Measured properties

Experiments find that K2LiPdF6 (Fm-3m, powder) has a unit cell of a = 8.15 Å. Experiment gives TbTl3 (Pm-3m) a unit cell of a = 4.68 Å, 25.7 Å³ per atom. Experiment gives SrIrO3 (Pnma) a unit cell of c = 5.6 Å. Experiments find that LiAl (Fd-3m, 300 K) has a unit cell of a = 6.37 Å. Experiment gives BPd3 (Pnma) a unit cell of a = 5.46 Å, b = 7.56 Å, c = 4.84 Å, 12.5 Å³ per atom. Experiment gives Bi2Ir2O7 (Fd-3m, cubic pyrochlore, 90 K) a unit cell of a = 10.31 Å. Experiment gives Ba5As3ClO12 (P63/m, 298 K) a unit cell of a = 10.56 Å, c = 7.74 Å, 17.8 Å³ per atom. Experiments find that Cs2NaYbF6 (Fm-3m) has a unit cell of a = 9.02 Å. Experiment gives C3H6O4N (P-1, 120 K) a unit cell of 9.0 Å³ per atom. Experiment gives GaTe (P63/mmc, film) a unit cell of a = 4.05 Å. Experiment gives C2H5O2N (P21/c, 288 K) a unit cell of 7.7 Å³ per atom. Experiments find that MgS (Fm-3m, powder, 298 K) has a unit cell of a = 5.2 Å.